The band-gap energy is 3.6 eV for SrTi(PO₄)₂, 0.23 eV for Cd3As1.32P0.68, 2.7 eV for Na₆Pb₃(PS₄)₄, 0 eV for W₃P, 0 eV for EuCo₂P₂ and 0.3 eV for P (black).